CuAlGeSe₄ possesses a gap of 2.25 eV.

Cu₃Au is a metal (Eg = 0 eV).

What is the gap of CuY? It has none, as it is a metal.

Rb₃Cu₈S₆ has no gap: it is a metal.